Ge38Sb8I8 is a semiconductor. Its band gap is about 1.16 eV. It takes around 1.82 eV to lift an electron across the band gap of Ba2As1.25Sb0.75S5. The conduction band of Ti0.95Sb0.05O2 lies 3.1 eV above its valence band. Cs3Bi1.2Sb0.8Br9 is a semiconductor with a band gap of 2.47 eV. Ca2Sb2O7 is a wide-gap material. Its band gap is 4.02 eV. The accepted value for the band gap of Bi1.5Sb0.5Te1.7Se1.3 is approximately 0.24 eV.